CrSbSe3 (Pnma, polycrystal, resistivity against temperature) by measurement -> band gap 0.7 eV